Reported measurements

Measurements on ZrSbRh (F-43m) yield a unit cell of a = 6.261 Å.
Measurements on LiC6N4 (P2/c, 200 K) yield a unit cell of 15.31 Å³ per atom.
Measurements on Mn0.97Pd0.03CoGe (P63/mmc, 295 K) yield a unit cell of a = 4.073 Å, c = 5.283 Å.
By experiment, one obtains for Na2PH11O8 (Pmn21) a unit cell of a = 7.17 Å, b = 6.36 Å, c = 9.07 Å, 9.40 Å³ per atom.
By experiment, one obtains for C4H3O2N2F (P21/c, 150 K) a unit cell of 9.81 Å³ per atom.
Measurements on ErTiSi (P4/nmm, powder) yield a unit cell of a = 4.003 Å.
Measurements on Mn3Si2Te6 (P-31c, powder, 300 K) yield a unit cell of a = 7.032 Å, c = 14.249 Å.
By experiment, one obtains for Sn0.928Pd2.892Ag0.18 (Pm-3m) a unit cell of a = 3.982 Å.
By experiment, one obtains for NbF5 (C2/m, 100 K) a unit cell of a = 9.486 Å, b = 14.297 Å, c = 4.989 Å.
By experiment, one obtains for LaCoAsO (P4/nmm, powder, 1111-type tetragonal, 300 K) a unit cell of a = 4.048 Å, c = 8.462 Å.
Measurements on Ru (P63/mmc, nanostructure, 303 K) yield a unit cell of a = 2.709 Å.
By experiment, one obtains for KV3P4O17 (P212121) a unit cell of a = 7.865 Å, b = 10.01 Å, c = 16.271 Å, 12.81 Å³ per atom.